LiIO₃ is characterized by a forbidden gap of around 4.37 eV. Sr₂ZnMoO₆ is a semiconductor. Its forbidden gap is around 2.7 eV. How wide is the forbidden gap in NaCu₂O₂? It's 2.25 eV. The forbidden gap of CuTaO₃ is 2.23 eV. LaMnO₃ ($E_g$ = 1.1 eV) is a semiconductor. La₃GaS₅O exhibits a forbidden gap of approximately 2.3 eV.